The energy gap is 3.9 eV for Ca2CdTeO6, 0 eV for PtTe, 0.48 eV for neodymium ditelluride (NdTe2) and 0.3 eV for antimony tritelluride.